Bandgap
- Ce₂IrIn₈: 0 eV
- CeMg₃: 0 eV
- CeFe₂Ge₂: 0 eV
- CeNbO₄: 3.25 eV
- CeIn₂Ni₉: 0 eV
- CeAl₄Ni: 0 eV